Zn0.12Mn0.88Ga2Se4 has a band gap of about 2.65 eV. What is the band gap of manganese disulphide (MnS₂)? It is 2.0 eV. Manganese diboride is a metal, with no band gap. Mn₃Sn is metallic, so its band gap is 0 eV.